Values from experiment

formula, source, value [kJ/kg]
"BiCu3Cr4O12 (Im-3, powder, A-site ordered quadruple perovskite, 190 K): latent heat of the charge disproportionation and ferrimagnetic transition near 190 K, on cooling", lab-measured, 5.23